Ta3Be2 is a metallic conductor, and has no forbidden gap.

AgNb0.35Ta0.65O3 exhibits a forbidden gap of approximately 3.0 eV.